What is the band gap of CdTm₂S₄? It is approximately 2.4 eV. Cu₂BaSnSe₃S exhibits a band gap of 1.55 eV. The conduction band of K₂Sn₂S₈ lies 2.16 eV above its valence band. With a band gap of 1.64 eV, Pb₂As₂S₅ is a semiconductor. Rb₂AgPS₄'s band gap is about 2.6 eV. The band gap of KBiP₂S₆ is 2.3 eV. For KSrPS₄, $E_g$ = 3.92 eV. BaSn₂S₅ has a 2.35 eV band gap. CuInS0.8Se1.2 is known to have a band gap of approximately 1.09 eV. RbGaGeS₄ is known to have a band gap of around 3.26 eV.